Ni12P5 has a band gap of 0 eV. It is a metal.

Cu3PS3Se is a semiconductor with a band gap of around 2.06 eV.